Reported measurements

| formula | value [1 (ratio R/R0)], measured |
|---|---|
| Ag (Fm-3m, 295 K): Electrical resistance of silver at a nominal pressure of 3.91 GPa (Bridgman's 1952 pressure scale) divided by its zero-pressure resistance; below 1 means compression lowers it; resistance, not corrected for the sample's change of size | 0.885 |
| Ag (Fm-3m, 295 K): Electrical resistance of silver at a nominal pressure of 7.82 GPa (Bridgman's 1952 pressure scale) divided by its zero-pressure resistance; below 1 means compression lowers it; resistance, not corrected for the sample's change of size | 0.819 |